Laboratory data

[measured] AgInS2 (I-42d): unit cell = c = 11.16 Å
[measured] Sr2CaWO6 (P21/c, powder): unit cell = a = 5.77 Å, b = 5.854 Å
[measured] Ho2CuB8O16 (Pbam): unit cell = a = 6.166 Å, b = 8.407 Å, c = 10.22 Å, 9.81 Å³ per atom
[measured] Li2.5As0.5Se0.5 (Fm-3m): unit cell = a = 6.113 Å
[measured] LiH6C3BrN2 (P21/c, 200 K): unit cell = 12.48 Å³ per atom
[measured] Cs2HgO2 (I4/mmm): unit cell = a = 4.35 Å, c = 14.51 Å, 27.46 Å³ per atom
[measured] Pt (Fm-3m, fcc): unit cell = a = 3.924 Å
[measured] EuNi5 (P6/mmm): unit cell = a = 4.92 Å, c = 3.931 Å, 13.73 Å³ per atom
[measured] SrTi0.8Mn0.2O3 (Pm-3m): unit cell = a = 3.887 Å
[measured] HC3I3N2 (P21/c, 296 K): unit cell = 25.86 Å³ per atom
[measured] Sn0.5In0.5Bi2Te4 (R-3m, GeAs2Te4 structure type, septuple layers, 300 K): unit cell = a = 4.39 Å, c = 41.242 Å
[measured] CoFeMnNi (Fm-3m): unit cell = a = 3.599 Å
[measured] KTlC4N4 (I41/a, 295 K): unit cell = a = 7.547 Å, c = 14.987 Å, 21.34 Å³ per atom
[measured] Tl2CdGeTe4 (I-42m): unit cell = c = 7.077 Å
[measured] BiNi0.5Ti0.5O3 (Pna21, powder, orthorhombic perovskite, Pn21a setting, 300 K): unit cell = a = 5.61 Å, b = 7.85 Å, c = 5.58 Å
[measured] NaI (Fm-3m, 298 K): unit cell = a = 6.47 Å